Values from experiment

composition & method & value [muB per Ce] \\
\hline
CeIn5Rh (P4/mmm): Sample-averaged Ce moment of the commensurate (1/2, 1/2, 1/2) antiferromagnetic component, one of two coexisting orders, with 30% of Rh replaced by Co & experiment & 0.28 \\